Elemental rubidium (Rb) is a metal (Eg = 0 eV).

The band gap of Rb1.54Cu0.77Ti7.23O16 is 2.35 eV.